cesium nickel trichloride
Band gap: 3.51 eV

nickel cobalt sulphide
Band gap: 0 eV

La7Ni3
Band gap: 0 eV

nickel monoxide
Band gap: 3.85 eV

CsNi2Se2
Band gap: 0 eV

nickel difluoride (NiF2)
Band gap: 9.0 eV

CeNi2Si2
Band gap: 0 eV

TiNi2Al
Band gap: 0 eV

Li0.062Ni0.938O
Band gap: 3.89 eV

UNiGa
Band gap: 0 eV